vanadium diboride (VB2)
Energy gap: 0 eV

yttrium tetraboride (YB4)
Energy gap: 0 eV

terbium dodecaboride (TbB12)
Energy gap: 0 eV

lutetium dodecaboride (LuB12)
Energy gap: 0 eV

LBO (LiB3O5)
Energy gap: 7.78 eV

molybdenum diboride (MoB2)
Energy gap: 0 eV